Table 9. Gap of some solids
Material	Eg (eV)
Ba₈Al₂IrO₁₄	0.7
yttrium aluminium borate	7.5
titanium aluminum carbide 312	0
aluminium (Al)	0